The band gap is 2.02 eV in K4Hf3Se14, against 1.35 eV in HfS0.4Se1.6.

For Hf2Se3S, the band gap is 1.35 eV.

CoHf2 is a metal (Eg = 0 eV).